Experimental results

According to lab measurements, NbSi2 (P6422) has an elastic constant C33 of 468 GPa.

In the laboratory, Mg0.063Zr0.063Al0.874N (P63mc, wurtzite, 300 K) shows an elastic constant C33 of 316.7 GPa.

According to lab measurements, MoS2 (P63/mmc, 2H) has an elastic constant C33 of 52 GPa.

In the laboratory, GaSe (P-6m2, 295 K) shows an elastic constant C33 of 34 GPa.

According to lab measurements, WC (P-6m2) has an elastic constant C33 of 972 GPa.

In the laboratory, PbMoO4 (I41/a) shows an elastic constant C33 of 92 GPa.

According to lab measurements, Ru (P63/mmc, 295 K) has an elastic constant C33 of 626 GPa.

In the laboratory, Cd (P63/mmc, 300 K) shows an elastic constant C33 of 50.85 GPa.

According to lab measurements, MgCO3 (R-3c) has an elastic constant C33 of 156 GPa.

In the laboratory, Tm (P63/mmc) shows an elastic constant C33 of 81.5 GPa.

In the laboratory, RbNiCl3 (P63/mmc, at room temperature, by Brillouin scattering) shows an elastic constant C33 of 54.2 GPa.

According to lab measurements, Ba2YCu3O7 (Pmmm) has an elastic constant C33 of 186 GPa.

In the laboratory, LaAlO3 (R-3c) shows an elastic constant C33 of 411 GPa.

In the laboratory, Er (P63/mmc, 295 K) shows an elastic constant C33 of 84.7 GPa.

In the laboratory, CeRu2Si2 (I4/mmm, tetragonal ThCr2Si2-type, 300 K) shows an elastic constant C33 of 121.5 GPa.

In the laboratory, Lu (P63/mmc, 295 K) shows an elastic constant C33 of 80.9 GPa.

According to lab measurements, Ca2MgSi2O7 (P-421m, 295 K) has an elastic constant C33 of 151 GPa.

According to lab measurements, Zn4Si2H4O10 (Imm2, orthorhombic hemimorphite) has an elastic constant C33 of 119.7 GPa.

In the laboratory, Al2Si(O2F)2 (Pnma) shows an elastic constant C33 of 278.8 GPa.

According to lab measurements, Zr (P63/mmc, 300 K) has an elastic constant C33 of 164.9 GPa.

According to lab measurements, ZnO (P63mc, 300 K) has an elastic constant C33 of 210.9 GPa.

According to lab measurements, CrSi2 (P6422) has an elastic constant C33 of 385.2 GPa.

According to lab measurements, GaS (P63/mmc) has an elastic constant C33 of 38 GPa.

In the laboratory, CuCrO2 (R-3m) shows an elastic constant C33 of 470 GPa.